La3Pt4 is a metallic conductor, and has no forbidden gap.

Pt3Te4 is a metal (E_g = 0 eV).

What is the forbidden gap of Nb5OPt3? It has none, as it is a metal.

LaPt2 is a metal, with no forbidden gap.

BaPt4Ge12 has a forbidden gap of 0 eV. It is a metal.

With a forbidden gap of 1.36 eV, potassium iodoplatinate (K2PtI6) is a semiconductor.